| Compound | Band gap (eV) |
|---|---|
| HfNi₂Sn | 0 |
| AgAlSnSe₄ | 1.85 |
| Cs2SnCl4.25Br1.75 | 3.77 |
| CsSnCl2.7Br0.3 | 2.71 |
| Pb0.94Sn0.06Se0.94Te0.06 | 0.16 |
| SnS1.76Se0.24 | 1.95 |
| CsInSnS₄ | 2.92 |
| cesium chlorostannate | 3.9 |
| Rb2SnBr5.5I0.5 | 2.29 |
| Tl₂SnS₃ | 1.44 |